Take the forbidden gap of Bi2W2O9 to be 3.0 eV.

The accepted value for the forbidden gap of Bi4MoWO12 is 2.59 eV.

The valence and conduction bands of bismuth orthotantalate (BiTaO4) are separated by 2.7 eV.

Ba3Sn0.87Bi2.13Se8 has a 0.79 eV forbidden gap.

How wide is the forbidden gap in BiAgOS? It's approximately 1.5 eV.

Another example is bismuth(I) bromide, with a forbidden gap of 0.22 eV.

Nb3Bi is a metal, with no forbidden gap.

The forbidden gap of BiPdSe is 0 eV, as it is metallic.

Eg(cesium nonachlorodibismuthate) = 3.28 eV.

Ba2As1.25Bi0.75Se5's forbidden gap is approximately 1.37 eV.